Bi2ClIO2
Band gap: 1.86 eV

dysprosium chromite
Band gap: 3.28 eV